Li0.2Na0.8AsSe2
Band gap: 1.57 eV

Na6Cd7S10
Band gap: 2.62 eV

Na0.35K0.65AsSe2
Band gap: 2.01 eV

Na3BiO4
Band gap: 2.61 eV

sodium niobate
Band gap: 3.4 eV

Na6CdS4
Band gap: 2.92 eV